Zr2.86N3.52O0.48 has a band gap of approximately 1.75 eV. For ZrGeTe, the band gap is zero.